The band gap is 0 eV for CeCoSi, 0 eV for CoLu3, 0 eV for cobalt metal and 3.22 eV for cobalt(II) tantalate.